The accepted value for the band gap of K₂ZnTe₂ is about 3.0 eV. What is the band gap of LiGa0.55In0.45Te2? It is approximately 1.84 eV.